What is the band gap of GePt? It has none, as it is a metal. Rb2PtI6 exhibits a band gap of 1.33 eV. InPt3 is a metal, with no band gap. Cs2PtBr6 has a band gap of 1.88 eV.